Table 2. Band gap of some solids
Material	Eg (eV)
CsHgNCl2O3	3.1
Cs2SnI0.43Cl5.57	3.32